The conduction band of MgTi2O5 lies 3.6 eV above its valence band.

The gap of MgCu2O3 is approximately 1.0 eV.

The accepted value for the gap of MgBi2O6 is 1.8 eV.

It takes around 2.7 eV to lift an electron across the gap of Cd0.56Mg0.44Se.

The gap is 2.8 eV in Mg3N2, against 0.82 eV in Mg3Sb2.

LaMg0.6667Ta0.3333O3's gap is 4.6 eV.

Another example is Mg2Ge0.6Si0.4, with a gap of 0.75 eV.

Mg3Pb3TeP2O14 (E_g = 4.96 eV) is a wide-gap material.

Consider Na4MgSi2Se6, which has a gap of 2.85 eV.